| Compound | Bandgap (eV) |
|---|---|
| LaPt2 | 0 |
| LaRhIn5 | 0 |
| lanthanum tungsten nitride | 1.2 |
| Sr0.95La0.05TiO3 | 3.02 |